Take the bandgap of Li0.062Ni0.938O to be 3.89 eV. The accepted value for the bandgap of BaAl2O4 is 5.8 eV. The bandgap of GaFeO3 (2.7 eV) is narrower than that of Y4S3(Si2O7) (3.6 eV). With a bandgap of 2.95 eV, Sr2ScO3CuSe is a semiconductor. How wide is the bandgap in BaTa2V2O11? It's 2.36 eV.